Cs3Sb0.96Bi1.04Cl9 is a semiconductor whose band gap is 2.83 eV. The valence and conduction bands of Cs(SbS2)2 are separated by 2.05 eV.